Reported measurements

| compound | unit cell, measured |
|---|---|
| Cs3As (P63cm, 293 K) | a = 10.783 Å, c = 11.147 Å |
| SmFe0.95Ru0.05AsO0.85F0.15 (P4/nmm, tetragonal ZrCuSiAs-type (1111), 300 K) | a = 3.935 Å, c = 8.47 Å |
| NaUB5O12F (Cc, 293 K) | 12.29 Å³ per atom |
| Ti2.58Al1.356Ni0.064 (P63/mmc) | a = 5.784 Å, c = 4.642 Å |
| Pb2Au (I4/mcm) | a = 7.31 Å, c = 5.644 Å, 25.13 Å³ per atom |
| CrCl2 (Pnnm) | a = 5.974 Å, b = 6.624 Å, c = 3.488 Å, 23.00 Å³ per atom |
| Ce0.87La0.13O1.935 (Fm-3m) | a = 5.455 Å |
| NaSbF4 (P21/c) | 15.89 Å³ per atom |